The gap is 0.63 eV for SrAlSiH, 4.75 eV for Sr5Ta4O15, 3.71 eV for Sr2NiTeO6 and 3.17 eV for Sr2NiWO6.